Forbidden gap
- Cs₂NaScI₆: 3.1 eV
- ScRh₂: 0 eV
- ScCuCa0.03O2: 3.9 eV
- CuScO₂: 3.5 eV